Cs2SnCl6
Band gap: 3.9 eV

SnZrSe3
Band gap: 1.07 eV

SnSe
Band gap: 0.9 eV

InSn
Band gap: 0 eV

Sr2MoO4
Band gap: 0 eV

SrPt4Ge12
Band gap: 0 eV